With a band gap of 1.56 eV, Lu2NiMnO6 is a semiconductor. Lu0.5Pr0.5VO4 is a wide-gap material. Its band gap is 3.21 eV. LuPd2Si2 is a metallic conductor, and has no band gap. Lu0.5Sc0.5FeO3 is a semiconductor. Its band gap is around 1.75 eV. LuRh2 is a metallic conductor, and has no band gap. Lu2O3 is known to have a band gap of about 5.5 eV. E_g(Lu2SiO5) = 6.6 eV. Ir3Lu is metallic, so its band gap is 0 eV. It takes about 6.0 eV to lift an electron across the band gap of Li2GeO3. Consider Li2In2GeSe6, which has a band gap of around 2.3 eV.